Ti0.96Cu0.04O2 exhibits a forbidden gap of approximately 3.06 eV. Another example is SrLa2Ti3O10, with a forbidden gap of 3.14 eV. Going from Ti4O7 to BaTi2O5, the forbidden gap rises from 0.25 eV to 3.4 eV.